Measured properties

- Cs2AgBiBr6 (Fm-3m, powder): Highest iodide fraction x reached in cubic Cs2AgBi(IxBr1-x)6 by ball milling and annealing at 150 °C; a minor Cs3Bi2(Br,I)9 phase is present at this x and dominates above it: value (measured) 0.11 fraction of halide sites